| Compound | $E_g$ (eV) |
|---|---|
| YbPdCu4 | 0 |
| Yb(MnSb)2 | 0.4 |